C₁₆H₂₄Cl₄CuN₂ has a 2.53 eV gap.

$E_g$(ScCuCa0.05O2) = 3.93 eV.

Cu1.1Al0.9Se1.9 is known to have a gap of about 2.61 eV.

Cu₂PbGeS₄'s gap is about 1.55 eV.